Sr3Ir4Sn13 has no band gap: it is a metal. Ir3Si5 exhibits a band gap of about 1.2 eV. Ir2Ga9 is a metallic conductor, and has no band gap. InGaZn9O12 has a band gap of 3.02 eV.